{"formula": "AgSbS2 (C2/c, 298 K): Enthalpy of transformation at 298 K from ordered monoclinic alpha-miargyrite to cation-disordered cubic (rock-salt) beta-miargyrite, H(cubic) minus H(monoclinic), per mole of AgSbS2; positive means the monoclinic form is lower (uncertainty 1.4 kJ/mol). The product is the disordered cubic phase, not an ordered variant of it", "source": "measured", "value [kJ/mol]": 8.7}